RbOs2O6 is metallic, so its band gap is 0 eV. Consider Rb2Hg3Sn2S8, which has a band gap of 2.4 eV. The conduction band of Rb2PdC2 lies about 2.77 eV above its valence band. The accepted value for the band gap of Rb2Ba(MoO4)2 is around 4.4 eV. For Rb2CdP2Se6, E_g = 2.58 eV. Rb3Ti3P5O20 is known to have a band gap of 3.54 eV.